SmTaO₄'s band gap is around 3.68 eV. How wide is the band gap in KSmGeSe₄? It's 2.2 eV. SmFeO₃ is a semiconductor. Its band gap is approximately 2.06 eV. The conduction band of CuSm₃GeS₇ lies about 2.29 eV above its valence band. SmMo₆Se₈ is a metallic conductor, and has no band gap. The band gap of SmCo₉Si₄ is 0 eV, as it is metallic. Sm(FeGe)₂ has a band gap of 0 eV. It is a metal. The band gap in Sm₂O₃ amounts to 5.0 eV. Sm₂Te₃ has a 0.7 eV band gap. NbSiAs is a metallic conductor, and has no band gap.